| compound | value [K], measured |
|---|---|
| Mn5Si3 (P63/mcm, polycrystal): Temperature of the lower transition, between two antiferromagnetic phases, in Mn4FeSi3, with 20% of Mn replaced by Fe (62 K without Fe) | 51 |
| SrFeO3 (Pm-3m): Spin-glass transition temperature with one third of the Fe in SrFeO3 replaced by Mn (cubic, oxygen-deficient sample) | 45 |
| TaSe2 (P63/mmc): Charge-density-wave ordering temperature of 2H-TaSe2 with 5% of the Ta (nominal) replaced by Pt, approximate, from a hump in the resistivity (one rough value is given for both 5% and 10% Pt; the order is absent at 20% Pt) | 100 |
| NbB2 (P6/mmm, polycrystal): Superconducting transition temperature (resistive onset) of rapidly cast NbB2 with 75% of the Nb replaced by Mo | 10.67 |
| NbC (Fm-3m): Critical (consolute) temperature of the miscibility gap in rock-salt NbC-VC0.88 solid solutions (V replacing Nb): above it the two carbides mix in all proportions, and below it the solution separates into Nb-rich and V-rich cubic carbides, implying a positive mixing enthalpy | 1740 |
| V3S4 (C2/m): Néel temperature below which metallic V3S4 orders antiferromagnetically (approximate); the ordered state is described as a metal | 8 |
| Ca(FeAs)2 (I4/mmm): Temperature, on cooling, of the first-order transition from the tetragonal phase to the orthorhombic, antiferromagnetic phase in CaFe2As2 with 3.3% of the As replaced by P (down from about 165 K in the undoped crystal) | 130 |
| GeTe (R3m, film): Ferromagnetic Curie temperature (approximate) of GeTe with 10% of the Ge replaced by Cr, in an epilayer grown at 250 degC | 200 |
| AlCrCo2 (Fm-3m, polycrystal): Ferromagnetic Curie temperature (approximate) of L2_1-ordered Co2Cr0.25Mn0.75Al, in which Mn replaces 75% of the Cr; Mn raises it from the 315 K that earlier work reports for undoped Co2CrAl | 720 |
| MnAs (Pnma, film): Lowest temperature at which paramagnetic orthorhombic (Pnma) MnAs appears out of the ferromagnetic hexagonal phase (onset of the first-order loss of ferromagnetic order) in a film clamped in the Pnma (001) plane by GaAs(001). The epitaxial strain is unequal along the two in-plane axes. Unstrained bulk transforms at 313 K; in the film the two phases coexist up to 315 K | 273 |
| Mn5Si3 (P63/mcm): Temperature of the transition from collinear to non-collinear antiferromagnetic order on cooling Mn3Fe2Si3, with 40% of Mn replaced by Fe (about 66 K in undoped Mn5Si3) | 69 |
| Sr2Cr3(AsO)2 (I4/mmm, powder): Néel temperature of the Cr in the CrO2 planes, below which they have checkerboard antiferromagnetic order within each plane | 330 |
| EuO (Fm-3m, film, 6 nm): Ferromagnetic Curie temperature of a 6 nm EuO film between Cu and Y layers (bulk EuO: 69 K) | 66 |
| LaGaO3 (Pnma, powder): Temperature of the first-order orthorhombic (Pbnm, below) to rhombohedral (R-3c, above) transition of LaGaO3 with no Al, the reference sample of a series in which replacing Ga by Al lowers the transition | 430.1 |
| FeTe (P63/mmc, nanostructure, 4 nm, (0001) face): Ferromagnetic Curie temperature of a 4 nm thick (0001) flake of hexagonal NiAs-type FeTe, lower than the 220 K of a 30 nm flake | 170 |
| CrAsRh (P-62m, powder): Curie-Weiss temperature of paramagnetic CrRhAs from a fit between 300 and 400 K, a measure of the net Cr-Cr exchange and not an ordering temperature; negative means antiferromagnetic coupling dominates | -479 |